CsBi4Te6
Band gap: 0.1 eV

Cs2NaFeCl6
Band gap: 2.07 eV